Table 8. Band gap of some solids
Material	E_g (eV)
europium(II) telluride (EuTe)	2.0
EuAgSeF	2.11
europium (Eu)	0
europium orthoniobate	4.73